| Material | $E_g$ (eV) |
|---|---|
| Zr0.2Ti0.8S3 | 1.19 |
| Ti0.99Cu0.01O2 | 3.08 |
| Ti₇₀Nb₃₀ | 0 |
| Rb1.56Ni0.78Ti7.22O16 | 2.45 |
| Ti₂AlN | 0 |
| K₂Ti₆O₁₃ | 3.5 |
| TiRh₃ | 0 |
| SrTiO₃ | 3.2 |
| Y₂Ti₂O₅S₂ | 1.9 |
| Ti0.96Cu0.04O2 | 3.06 |